With a band gap of approximately 4.02 eV, KIO₃ is a wide-gap material. How wide is the band gap in Cs2SnI5.28Br0.72? It's about 1.29 eV. For CsGeI₃, E_g = 1.6 eV. The valence and conduction bands of SbSeI are separated by about 1.7 eV. The valence and conduction bands of Cs₂Sn₂IBr₅ are separated by about 1.71 eV. E_g(Cs₃Sb₂I₉) = 2.04 eV.